Measurements on YPdBi (F-43m, scanning tunnelling spectroscopy, 4.6 K) yield a band gap of 0.1 eV.
Measurements on Al0.74Y0.26N (P63mc, optical transmission) yield a band gap of 4.3 eV.
Measurements on GaAs (F-43m, photoluminescence, 2 K) yield a band gap of 1.51 eV.
By experiment, one obtains for TiO2 (I41/amd, anatase, ARPES, 20 K) a band gap of 3.47 eV.